Measured properties

## Au (Fm-3m, polycrystal, 273 K): relative decrease of a wire's resistivity per atmosphere of hydrostatic pressure (positive means that it falls), at low pressure and 0 °C, corrected for the change of dimensions
Experimental results
value: 3 × 10⁻⁶ per atm

## Ag (Fm-3m, polycrystal, 273 K): relative decrease of a wire's resistivity per atmosphere of hydrostatic pressure (positive means that it falls), at low pressure and 0 °C, corrected for the change of dimensions
Experimental results
value: 3.9 × 10⁻⁶ per atm

## Bi (R-3m, polycrystal, 293 K): relative change of a wire's resistance per atmosphere of hydrostatic pressure (positive means that it rises), up to 830 atm at 19 to 20 °C, not corrected for the change of dimensions
Experimental results
value: 15 × 10⁻⁶ per atm

## Pb (Fm-3m, polycrystal, 273 K): relative decrease of a wire's resistivity per atmosphere of hydrostatic pressure (positive means that it falls), at low pressure and 0 °C, corrected for the change of dimensions
Experimental results
value: 15 × 10⁻⁶ per atm